For platinum disulfide, E_g = 0.95 eV.

UPt4Ir is metallic, so its energy gap is 0 eV.

Mn3Pt has no energy gap: it is a metal.

PtSc is a metal (E_g = 0 eV).

Pt2Y3 is a metallic conductor, and has no energy gap.

PtBiTe has no energy gap: it is a metal.